Lu0.5Tb0.5VO4
Band-gap energy: 3.0 eV

lutetium mononitride (LuN)
Band-gap energy: 1.6 eV